| Material | Eg (eV) |
|---|---|
| Cs₅P₅Se₁₂ | 2.17 |
| SrSnP | 0 |
| V₂PO₅ | 0.48 |
| ScV0.4P0.6O4 | 3.61 |
| Th₃P₄ | 0.43 |
| Pd₃P | 0 |